Measured properties

By experiment, one obtains for CsMn2P2 (I4/mmm, powder, for Mn, 3.5 K) an ordered moment of 2.94 μB.
By experiment, one obtains for Ba3Cu3Sc4O12 (I4/mcm, powder, tetragonal perovskite-derived 334 phase, for Cu, 2 K) an ordered moment of 1 μB.
Measurements on CeAs (Fm-3m, for Ce) yield an ordered moment of 0.85 μB.
By experiment, one obtains for UAu2Si2 (I4/mmm, tetragonal ThCr2Si2 type, for U, 2 K) an ordered moment of 0.9 μB.
Measurements on BaEr2NiO5 (Immm, powder, for Er, 4 K) yield an ordered moment of 7.9 μB.
By experiment, one obtains for CeMnAsO (P4/nmm, the upper end of a model-dependent range from 0.75, at 2 K, by neutron diffraction, on a powder, for Ce) an ordered moment of 0.81 μB.
By experiment, one obtains for Pb4Fe3O8Br (P4/mmm, powder, for Fe, 10 K) an ordered moment of 4.01 μB.
Measurements on CuSe2O5 (C2/c, at 6 K, by neutron diffraction, on a single crystal, for Cu) yield an ordered moment of 0.52 μB.
By experiment, one obtains for Y2NiMnO6 (P21/c, powder, for Mn, 10 K) an ordered moment of 3.12 μB.
Measurements on NiWO4 (P2/c, for Ni) yield an ordered moment of 2.25 μB.
By experiment, one obtains for Sr3Fe2O7 (I4/mmm, give or take 0.11, the in-plane moment of an elliptical helix, smaller along c, at 10 K, by neutron diffraction, on a single crystal, for Fe) an ordered moment of 3.58 μB.
By experiment, one obtains for YFe11Mo (I4/mmm, for Fe, 6 K) an ordered moment of 2.4 μB.
Measurements on TbNi10Si2 (P4/nmm, at 1.6 K, by neutron diffraction, on a powder, for Tb) yield an ordered moment of 8.97 μB.
Measurements on TbMn6Sn6 (P6/mmm, at a low temperature, by neutron scattering, for Tb) yield an ordered moment of 8.6 μB.
Measurements on Lu0.9Fe6Sn6 (P6/mmm, for Fe, 2 K) yield an ordered moment of 2.3 μB.
By experiment, one obtains for LuCrO3 (Pnma, powder, orthorhombic perovskite (GdFeO3 type), for Cr, 1.5 K) an ordered moment of 2.76 μB.
Measurements on Mn2GaC (P63/mmc, film, 150 nm, for Mn, 300 K) yield an ordered moment of 1.51 μB.
By experiment, one obtains for TbCrO4 (I41/a, powder, for Tb, 2 K) an ordered moment of 8.97 μB.
By experiment, one obtains for DyCoO3 (Pnma, give or take 0.2, at 0.25 K, by neutron diffraction, on a powder, for Dy) an ordered moment of 9.1 μB.
Measurements on Ca(MnSb)2 (P-3m1, by neutron diffraction, on a powder, where another study found 2.8 μB, for Mn) yield an ordered moment of 3.38 μB.
By experiment, one obtains for Mn2RhSn (I-4m2, powder, inverse tetragonal Heusler, for Mn, 1.8 K) an ordered moment of 3.59 μB.
Measurements on PrCo2P2 (I4/mmm, powder, for Co, 1.5 K) yield an ordered moment of 0.82 μB.
By experiment, one obtains for CuFeS2 (I-42d, powder, chalcopyrite, tetragonal, for Fe, 300 K) an ordered moment of 3.23 μB.
Measurements on Mn(CrS2)2 (Fd-3m, at 4.2 K, by neutron diffraction, for Mn) yield an ordered moment of 4.7 μB.